Laboratory data

When BaLiB3S6 (Cc) is measured, the unit cell is 22.00 Å³ per atom.
When Rb3AuO (Pm-3m) is measured, the unit cell is a = 5.501 Å.
When TbAgAs2 (Pnma, powder) is measured, the unit cell is b = 3.936 Å.
When Sr3SnO (Pm-3m, cubic antiperovskite) is measured, the unit cell is a = 5.139 Å.
When BiBO3 (P21/c) is measured, the unit cell is 13.07 Å³ per atom.
When CH(NH2)2Pb0.5Sn0.5I3 (P4/mbm, tetragonal perovskite (beta), 200 K) is measured, the unit cell is a = 8.89 Å, c = 6.288 Å.
Researchers measured Fe2B (I4/mcm, tetragonal I4/mcm, 0 K) and found that its unit cell is a = 5.109 Å, c = 4.249 Å.
Researchers measured DyCo3B2 (P6/mmm) and found that its unit cell is a = 5.065 Å, c = 3.005 Å, 11.13 Å³ per atom.
When CH2O3N4 (P-1, 100 K) is measured, the unit cell is 10.76 Å³ per atom.
Researchers measured NbFe(PbO3)2 (Cm, 2 K) and found that its unit cell is a = 5.677 Å, b = 5.662 Å, c = 4.02 Å.
When Nb6.333Fe6.667 (R-3m) is measured, the unit cell is a = 4.926 Å, c = 26.8 Å.
Researchers measured MnH8SO8 (P21/c) and found that its unit cell is 9.23 Å³ per atom.
When AgI (F-43m) is measured, the unit cell is a = 6.504 Å.
Researchers measured CrO2 (P42/mnm, powder) and found that its unit cell is a = 4.42 Å, c = 2.916 Å.
Researchers measured Ca2Mn3O8 (C2/m, powder, 300 K) and found that its unit cell is a = 11.023 Å, b = 5.846 Å, c = 4.943 Å.
When Zn0.2Cd0.8Te (F-43m) is measured, the unit cell is a = 6.408 Å.
When C16H22N2O20P4Zn3 (P-1, 295 K) is measured, the unit cell is 10.04 Å³ per atom.
Researchers measured C13H9N2 (P-1, 299 K) and found that its unit cell is 10.28 Å³ per atom.
When CsC6O3N2H4Cl3 (P21/m, 200 K) is measured, the unit cell is 14.36 Å³ per atom.
Researchers measured SrO (Fm-3m, 298 K) and found that its unit cell is a = 5.161 Å, 17.19 Å³ per atom.
Researchers measured GdCrO4 (I41/a, powder) and found that its unit cell is a = 5.05 Å, c = 11.453 Å.
When V3Sn (Pm-3n) is measured, the unit cell is a = 4.98 Å, 15.44 Å³ per atom.
When Sn(CO2)2 (C2/c, powder) is measured, the unit cell is a = 10.33 Å, b = 5.48 Å, c = 8.2 Å.
Researchers measured CoPS3 (C2/m, powder, 298 K) and found that its unit cell is a = 5.899 Å, b = 10.214 Å, c = 6.666 Å.
Researchers measured ZrN (Fm-3m) and found that its unit cell is a = 4.575 Å.
When BaSrZr2O6 (Imma) is measured, the unit cell is a = 5.886 Å, b = 8.294 Å, c = 5.89 Å.
Researchers measured YbAg2 (Imma) and found that its unit cell is a = 4.671 Å, b = 7.204 Å, c = 8.178 Å, 22.93 Å³ per atom.
Researchers measured Sr2NiMoO6 (I4/m) and found that its unit cell is a = 5.549 Å, c = 7.896 Å, 12.16 Å³ per atom.
Researchers measured Na5LuMo4O16 (I41/a) and found that its unit cell is a = 11.323 Å, c = 11.385 Å, 14.04 Å³ per atom.
When InAs0.2P0.8 (F-43m, 300 K) is measured, the unit cell is a = 5.909 Å.
Researchers measured LiTa3(Bi2O7)2 (C2/c, polycrystal) and found that its unit cell is a = 13.043 Å, b = 7.595 Å, c = 12.268 Å.
When NdCu3(RuO3)4 (Im-3, powder, 175 K) is measured, the unit cell is a = 7.456 Å.